Band gap
- LaScO3: 6.0 eV
- Sr2Cu(ClO)2: 2.0 eV